Hf0.75Nb0.25 is a metal ($E_g$ = 0 eV). The valence and conduction bands of Ba2Hf0.96Zr1.04S6 are separated by around 1.92 eV. The accepted value for the band gap of HfS1.81Te0.19 is about 0.88 eV. The accepted value for the band gap of hafnium triselenide (HfSe₃) is 1.02 eV.